Table 1. Energy gap of some solids
Material	Eg (eV)
CsPbBr0.3Cl2.7	2.86
Pb2.8SBr1.8I1.9	2.29